Experiment gives HfGe2 (Cmcm, polycrystal) a Vickers hardness of 5.8 GPa. Experiment gives B6O (R-3m, polycrystal, 99% dense) a Vickers hardness of 29.9 GPa. Experiments find that Cr3C2 (Pnma) has a Vickers hardness of 26.5 GPa. Experiments find that Ti2Mo3 (Im-3m, load 98 N) has a Vickers hardness of 4.1 GPa.